Band gap
- thallium bismuth disulfide: 0.4 eV
- BaSF: 2.7 eV
- TlTaS₃: 0.78 eV
- TlSbP₂S₆: 2.34 eV
- MnSb₂S₄: 1.0 eV
- Sm₂Mn₃Sb₄S₁₂: 1.5 eV